NaBiO3 possesses a band gap of approximately 2.6 eV. It takes 1.4 eV to lift an electron across the band gap of NaZrCuS3. For NaNO2, Eg = 3.14 eV. Na is a metal, with no band gap. Na6CdS4 has a wider band gap (2.92 eV) than NaSn0.5Mn0.5S2 (0.7 eV).